| Compound | Band gap (eV) |
|---|---|
| GeS₂ | 3.4 |
| CuGe₂P₃ | 0.9 |
| K₂FeGe₃Se₈ | 1.95 |
| GeTa₃ | 0 |
| Cs₂ZnGe₃S₈ | 3.32 |
| Cu₂GeS₃ | 1.59 |